KCo2As2 is a metal, with no band gap.

KBiO3 is a semiconductor with a band gap of about 2.04 eV.

KPb2Br5 has a band gap of 4.12 eV.

What is the band gap of ThIr? It has none, as it is a metal.